composition, source, bulk modulus [GPa]
"Mg(BH4)2 (P42nm, powder)", measured, 28
EuTe (Fm-3m), measured, 40
CaMgSi2O6 (C2/c), measured, 117
"MoN (P63mc, polycrystal)", measured, 360
"MgNi3C (Pm-3m, powder)", measured, 157
"Cd(CN)2 (Pn-3m, powder, cubic phase I, cyanide orientationally disordered, 300 K)", measured, 14
"NdCoO3 (Pnma, 295 K)", measured, 165
"MgSiO3 (Pnma, powder, perovskite, 300 K)", measured, 261
"HoB4 (P4/mbm, powder)", measured, 195
Bi2O3 (P31c), measured, 33
EuS (Fm-3m), measured, 61
"BaSi2 (Pnma, powder)", measured, 28
"Nb (Im-3m, 298 K)", measured, 171